| Crystal | Eg (eV) |
|---|---|
| AgPbBiSe₃ | 0.48 |
| PbSb | 0 |
| PbBr₂ | 4.23 |
| Tl₄PbSe₃ | 0.34 |
| PbCrO₄ | 2.3 |
| CuPbAsS₃ | 1.33 |
| RbPb₂Br₄I | 2.94 |
| Pb₃Ca | 0 |
| Ag₅Pb₂O₆ | 0 |
| TlPb₂Br₃I₂ | 2.53 |